RbPb2Br5 has a band gap of about 3.51 eV. For Rb3Na(MoO4)2, the band gap is about 4.84 eV.